Reported measurements

- Ni (Fm-3m): Magnetoelastic coupling coefficient B1 of bulk fcc Ni: the slope of the magnetic anisotropy energy density per unit normal strain along a cube axis, with E = B1 (a1^2 e11 + a2^2 e22 + a3^2 e33), a the direction cosines of the magnetisation and tensile strain positive. A positive value means that tension along a cube axis makes that axis magnetically harder. It is a general cubic coefficient, one of the two (with B2) that set the linear response to biaxial (110) strain, and was not measured on a (110)-strained sample: value (measured) 9.4 MJ/m3
- Fe (Im-3m, film, 14.3 nm): Magnetoelastic coupling coefficient B2 of a 100-monolayer bcc Fe(001) film on GaAs(001), uncertainty 1.3 MJ/m3: slope of the magnetic anisotropy energy density with engineering shear strain, in f = B2(a1 a2 e6 + a1 a3 e5 + a2 a3 e4), measured for in-plane shear by switching the magnetization between [110] and [1-10]. In a cubic crystal, positive means that tensile strain along [111] makes [111] a harder magnetic axis: value (measured) 10.6 MJ/m3